Researchers measured NaAlMo2O8 (C2/c) and found that its unit cell is 14.07 Å³ per atom.
When SrCr10O15 (Cmce) is measured, the unit cell is a = 11.406 Å, b = 10.059 Å, c = 9.224 Å, 10.18 Å³ per atom.
When BaMnF4 (Cmc21, 296 K) is measured, the unit cell is a = 4.237 Å, b = 15.17 Å, c = 6.021 Å, 16.13 Å³ per atom.
When Ti0.87Ta0.13 (P6/mmm) is measured, the unit cell is a = 4.622 Å, c = 2.838 Å.
When CaFeSO (P63mc, 293 K) is measured, the unit cell is a = 3.752 Å, c = 11.349 Å.
When LiAg (Pm-3m) is measured, the unit cell is a = 3.168 Å.
Researchers measured Ni5As2 (P63cm) and found that its unit cell is a = 6.815 Å, c = 12.506 Å, 11.98 Å³ per atom.
When C10H10CoI (Cmcm, 150 K) is measured, the unit cell is a = 11.524 Å, b = 9.41 Å, c = 9.133 Å, 11.25 Å³ per atom.